Band gap
- Mg2Ge0.8Si0.2: 0.71 eV
- Pb₂Ge(SeO₃)₄: 4.1 eV
- Eu₃Ag₂Ge₂Se₈: 2.0 eV
- CuLa₃GeS₇: 2.57 eV
- Tm(FeGe)₂: 0 eV
- Cu1.96Zn0.99Ge0.28Si0.74Se4: 1.86 eV